Measured properties

- ThH6N2O10 (C2/c, 110 K): unit cell (experimental) 9.71 Å³ per atom
- C5H13O5N3 (P21, 293 K): unit cell (experimental) 8.51 Å³ per atom
- NaMgAs (P4/nmm): unit cell (experimental) a = 4.417 Å, c = 7.13 Å, 23.18 Å³ per atom
- LaBPd3 (Pm-3m): unit cell (experimental) a = 4.229 Å, 15.13 Å³ per atom
- NH6ZnC6PO6 (P21/m, 293 K): unit cell (experimental) 10.35 Å³ per atom
- La10Er9S27 (C2/m): unit cell (experimental) 23.56 Å³ per atom
- NaTi2Al5O12 (Pbam): unit cell (experimental) a = 9.08 Å, b = 15.519 Å, c = 2.919 Å, 10.28 Å³ per atom
- ZnC4S4N2O8F12 (P21/c, 153 K): unit cell (experimental) 13.41 Å³ per atom
- K3Sm(VO4)2 (P21/m, 299 K): unit cell (experimental) a = 7.534 Å, b = 5.909 Å, c = 9.864 Å
- C8H10FNO4 (C2, 150 K): unit cell (experimental) 8.82 Å³ per atom
- C8H8O4W (Aea2, 200 K): unit cell (experimental) a = 12.458 Å, b = 6.37 Å, c = 12.557 Å, 11.86 Å³ per atom
- Co0.7Fe0.3Ge (P213, film): unit cell (experimental) a = 4.649 Å